Values from experiment

formula & method & value [degC per mol% Sr] \\
\hline
LaGaO3 (Pnma): Approximate fall in the first-order structural (orthorhombic to rhombohedral) transition temperature per mol% of La replaced by Sr, from 4 to 12% Sr (positive means the transition is lowered) & experiment & 2 \\
LaGaO3 (R-3c): Approximate fall in the orthorhombic-to-rhombohedral (R-3c) transition temperature per mol% of La replaced by Sr, between 4 and 12 mol% Sr (positive means the transition moves to lower temperature) & experiment & 2 \\